## Sr2Cr3As2O3 (P4/mmm, powder, tetragonal layered oxide arsenide, 300 K)
Experimental results
unit cell: a = 4.04 Å, c = 9.331 Å